KPb2C2O6F has a 3.9 eV bandgap.

Ti2InC is metallic, so its bandgap is 0 eV.